Mn2CoGa
Band-gap energy: 0 eV

cobalt diphosphide
Band-gap energy: 0.34 eV

lanthanum cobalt oxyphosphide (LaCoPO)
Band-gap energy: 0 eV

La2CoIrO6
Band-gap energy: 0.26 eV

Co2Ge3Te3
Band-gap energy: 0.77 eV

Ti2Co
Band-gap energy: 0 eV